Experimental results

- Cu2EuSi2 (I4/mmm, roughly, at a low temperature, by x-ray absorption, on a polycrystal): lanthanide valence (experimental) 2.9